Some typical values of the gap are 0.17 eV for CaAs₃, 1.5 eV for Ca6As1.01Sb0.99N2, 0.48 eV for In0.93Ga0.07As, 0.14 eV for KHgAs, 0 eV for iron arsenide (FeAs) and 0.54 eV for In0.821Ga0.179As.